Bandgap
- KPAuSe3: 1.93 eV
- K2Mg0.5Zn2.5Se4: 3.06 eV